composition, source, value [wt% Cr2O3]
"Mg2SiO4 (Imma): Greatest solubility of chromium in Mg2SiO4 wadsleyite, as total Cr2O3 content by weight over all cation sites (not the Si site alone), in high-pressure phase-equilibrium runs on the Mg2SiO4-MgCr2O4 join at 1600 °C; the solubility depends on pressure", measured, 7.4